Band gap
- Na2Te3Mo3O16: 2.95 eV
- Ba0.5Sr0.5Nb2O6: 3.4 eV
- Nb3Cl8: 1.12 eV
- Nb: 0 eV
- SrNb2V2O11: 2.01 eV
- Nb5SiB2: 0 eV